For rhenium disilicide (ReSi₂), the band gap is 0.13 eV. The valence and conduction bands of SrCdSiS₄ are separated by 3.61 eV. The band gap of Ce₂Ni₃Si₅ is 0 eV, as it is metallic. The conduction band of SiH0.8O0.1Cl0.1 lies around 2.53 eV above its valence band. The band gap of triuranium silicide (U₃Si) is 0 eV, as it is metallic. The valence and conduction bands of MgY₆Si₂S₁₄ are separated by 2.26 eV.